Take the bandgap of Tl₄SiSe₄ to be about 1.7 eV.

YCo₉Si₄ is a metallic conductor, and has no bandgap.

CuBaSiTe₃ (E_g = 1.65 eV) is a semiconductor.

The bandgap of Ba₈Si₄₆ is 0 eV, as it is metallic.

Dicalcium silicide (Ca₂Si) exhibits a bandgap of 0.9 eV.

Consider Ag₈SiSe₆, which has a bandgap of approximately 0.97 eV.